Zn0.51Mn0.49Ga2Se4
Band gap: 2.38 eV

Sr2GeGa2S6O
Band gap: 3.15 eV

Y3GaO6
Band gap: 5.49 eV

Ga0.997B0.003Se
Band gap: 1.96 eV